| Compound | E_g (eV) |
|---|---|
| BaCdGeSe4 | 1.77 |
| HfS0.4Se1.6 | 1.35 |
| CuBi(PSe3)2 | 1.2 |
| PdSe | 0.2 |
| Ag8SnSe6 | 0.82 |
| Pr4Se3O4 | 1.87 |
| NaInS0.5Se1.5 | 2.48 |
| CsInSe2 | 2.81 |
| Li2BaGeSe4 | 2.4 |
| Cu2Se | 1.2 |